Values from experiment

| compound | optical gap [eV], measured |
|---|---|
| CrSBr (Pmmn, film, 7 layers, micro-photoluminescence, 4 K) | 1.3 |
| Y2O3 (Ia-3, polycrystal, Tauc analysis of the UV absorption edge) | 5.6 |
| CH6BF4N3 (R3m, UV transmission cut-off edge (193 nm)) | 6.4 |
| Mo0.5W0.5Se2 (P63/mmc, monolayer, photoluminescence, 300 K) | 1.6 |
| Y0.999Bi0.001VO4 (I41/amd, inflection point of the photoluminescence excitation edge (Bi-V charge transfer), 295 K) | 3.6 |
| WS2 (P63/mmc, monolayer, monolayer 1H, photoluminescence, 78 K) | 2.1 |
| CaTe (Fm-3m) | 4.1 |
| YVO4 (I41/amd, powder, inflection point of the photoluminescence excitation edge, 295 K) | 3.7 |
| Sr2IrO4 (I41/acd, for light polarised in the basal plane, a linearly extrapolated onset of absorption, at 10 K, by reflectance spectroscopy, on a single crystal) | 0.4 |
| BaLiF3 (Pm-3m, VUV absorption edge) | 10.1 |
| Ga2O3 (C2/m, for light polarised along c, at room temperature, from a Tauc plot, on a single crystal) | 4.5 |
| Cs2Pb(ICl)2 (I4/mmm) | 3.0 |
| Cs2TiBr4I2 (Fm-3m, indirect optical onset) | 1.1 |
| MoSe2 (P-6m2, film, 1 layer, photoluminescence, 8 K) | 1.6 |
| Rb2PtI6 (Fm-3m, powder) | 1.3 |
| SnS0.83Se1.17 (P-3m1, piezoreflectance, 300 K) | 1.5 |
| C18H10Cl2O2S2 (P-1, optical spectroscopy, 295 K) | 2.1 |
| Sr2.98Ce0.01Na0.01B2O6 (R-3c, synchrotron VUV photoluminescence excitation, 11 K) | 7.2 |
| LaMnO3 (Pnma, roughly, the onset of absorption, between 10 and 300 K, by reflectance and Kramers–Kronig analysis, on a twinned crystal) | 1.5 |
| Cs2HgSe2 (Pbam, powder, diffuse reflectance onset) | 2.9 |
| Rb2SnBr5.5I0.5 (Fm-3m, diffuse reflectance) | 2.3 |
| MoSe2 (P-6m2, film, 1 layer, room-temperature photoluminescence) | 1.5 |
| Ta2NiS5 (Cmcm, for direct transitions, at an unstated temperature, by infrared spectroscopy, on a single crystal) | 0.3 |
| LaNbO4 (C2/c, from a fit that allows for excitons, at an unstated temperature, by diffuse reflectance, on a powder) | 4.3 |
| CrSBr (Pmmn, film, 15 layers, micro-photoluminescence, 4 K) | 1.3 |
| PrO2 (Fm-3m, from O 2p to Pr 4f states, at an unstated temperature, by diffuse reflectance) | 2.0 |
| Pb3O4 (P42/mbc, at an unstated temperature, by diffuse reflectance, on a film) | 2.1 |
| C22H14 (P-1, film, thin film phase, spectroscopic ellipsometry) | 1.9 |
| In2O3 (Ia-3, nanostructure, UV-visible absorption) | 3.3 |
| BaAlBO3F2 (P-6, at an unstated temperature, from the ultraviolet absorption edge, on a single crystal) | 7.5 |
| SrIBr (Pnma, exciton feature in the excitation spectrum of self-trapped exciton luminescence, 78 K) | 5.7 |